Band gap
- gadolinium titanate (Gd2Ti2O7): 3.5 eV
- Gd2SO2: 4.6 eV
- gadolinium stannate (Gd2Sn2O7): 4.9 eV
- Gd3Sc2Ga3O12: 6.4 eV